For thoria (ThO2), $E_g$ = 5.75 eV.

La2CrO6's energy gap is around 2.39 eV.

Dysprosium orthochromite (DyCrO3) is a wide-gap material whose energy gap is about 3.28 eV.

For Y2Mo4O15, $E_g$ = 3.5 eV.

It takes about 2.3 eV to lift an electron across the energy gap of Nb2SnO6.

The valence and conduction bands of Te2V2O9 are separated by approximately 2.0 eV.

Going from BaNbO(IO3)5 to NaLa(WO4)2, the energy gap rises from 3.64 eV to 4.07 eV.

Sr2ZnO2Cl2 is a wide-gap material. Its energy gap is 3.66 eV.

The accepted value for the energy gap of LuGG (Lu3Ga5O12) is 5.53 eV.